For lanthanum(III) telluride (La2Te3), the bandgap is 1.4 eV.

Tin telluride (SnTe) is a narrow-gap material with a bandgap of 0.18 eV.

Consider zinc indium telluride, which has a bandgap of around 1.4 eV.

It takes approximately 3.21 eV to lift an electron across the bandgap of Bi2TeO5.